Measured properties

| composition | unit cell, measured |
|---|---|
| TmNiSn (Pnma, polycrystal) | c = 7.621 Å |
| Ti4Ir2O (Fd-3m, powder, eta-carbide type, 300 K) | a = 11.619 Å |
| V0.926Mo0.074S2 (P-3m1, nanostructure) | c = 5.84 Å |
| EuCuBi (P63/mmc) | a = 4.622 Å, c = 8.536 Å |
| K2ZnS2O8 (P21/c, 293 K) | 14.58 Å³ per atom |
| Li2Sm2Ge3 (Cmcm, 200 K) | a = 4.372 Å, b = 18.494 Å, c = 6.84 Å, 19.75 Å³ per atom |
| Sr2Cu(OH)6 (P21/c, powder, monoclinic, P21/b setting) | a = 8.08 Å, b = 9.76 Å |
| LiMn2O4 (Fd-3m) | a = 8.247 Å, 10.02 Å³ per atom |
| ThSb2 (P4/nmm) | a = 4.353 Å, c = 9.172 Å, 28.97 Å³ per atom |
| SiO2 (Cc, 298 K) | 14.74 Å³ per atom |
| Ti0.92Nb0.108Al0.972 (P4/mmm) | c = 4.069 Å |
| CaCO3 (R-3c) | a = 4.991 Å, c = 16.972 Å, 12.20 Å³ per atom |
| La2TeI2 (R-3m, powder) | a = 4.51 Å, c = 32.526 Å |
| Re2PbO8 (P31m) | a = 11.276 Å, c = 4.593 Å, 15.33 Å³ per atom |
| CeCdAu (P-62m) | a = 7.829 Å, c = 4.1 Å, 24.18 Å³ per atom |
| V6O13 (P21/c) | 11.55 Å³ per atom |